Experimental results

[measured] Mn2Ga5 (P4/mbm, powder): Approximate V fraction x in (Mn1-xVx)2Ga5 at which the ordered magnetic moment peaks: replacing Mn by V first raises the moment above that of pure Mn2Ga5, and lowers it beyond this x: value = 0.2 V fraction of the Mn sites